By experiment, one obtains for Cr2GeC (P63/mmc, powder) a unit cell of a = 2.955 Å, c = 12.107 Å.

Measurements on KHoMo2O8 (Pbcn, 273 K) yield a unit cell of a = 5.077 Å, b = 18.161 Å, c = 7.934 Å, 15.24 Å³ per atom.

Measurements on Sm3CoGaS7 (P63, powder) yield a unit cell of a = 9.728 Å.

Measurements on BaSrZrTiO6 (Pm-3m) yield a unit cell of a = 4.057 Å.